The energy gap is 0 eV for UB₁₂, 0 eV for Re₇B₃, 8.18 eV for RbBe₂BO₃F₂, 0 eV for YB₂C₂, 0 eV for YNiBC and 0 eV for Cr₂B.